EuRhIn is metallic, so its band gap is 0 eV. The band gap of RhP₂ is approximately 1.0 eV.